NaV2O5 (E_g = 0.9 eV) is a semiconductor. Te2V2O9 is a semiconductor. Its energy gap is 2.0 eV. Cs2NaVCl6 is a semiconductor whose energy gap is about 2.64 eV. What is the energy gap of vanadium monoarsenide (VAs)? It has none, as it is a metal. E_g(GeV4S8 (F-43m)) = 0.3 eV. V0.3333TiS2 is a metallic conductor, and has no energy gap.